The forbidden gap of BiSeBr (1.5 eV) is narrower than that of Bi2O2(BO2(OH)) (2.85 eV).

How wide is the forbidden gap in LaOBiS2? It's approximately 1.0 eV.

What is the forbidden gap of BiI0.3Br0.7? It is about 0.2 eV.

Bi2Te2.1Se0.9 has a forbidden gap of around 0.33 eV.

For Bi2S3, the forbidden gap is approximately 1.3 eV.

For Cs3Bi2Br4.44I4.56, the forbidden gap is 2.13 eV.

SrBi2Nb2O9 exhibits a forbidden gap of around 3.43 eV.

The valence and conduction bands of Cs3(Sb0.43Bi0.57)2Br9 are separated by 2.11 eV.

AgBiSeO possesses a forbidden gap of 0.95 eV.